Take the bandgap of ZnSb to be approximately 0.56 eV. Consider KSnSb, which has a bandgap of around 0.54 eV. For Tl7Sb2, the bandgap is zero. For SbNbO4, the bandgap is around 3.1 eV. Mg3Sb1.5Bi0.5 is a narrow-gap material. Its bandgap is approximately 0.28 eV. The bandgap of Pb3Sb8S15 is 1.6 eV.